Table 6. Gap of some solids
Material	$E_g$ (eV)
UCo₂	0
Co₉S₈	0
CoAs₂	0.35
CoSn	0